Values from experiment

## GaPd (P213): Solubility limit of Sn on the Ga site of cubic (FeSi-type) GaPd: the largest fraction x in Ga1-xSnxPd reached in crystals grown from (Ga,Sn)-rich melts
Measured results
value: 0.15 fraction of Ga sites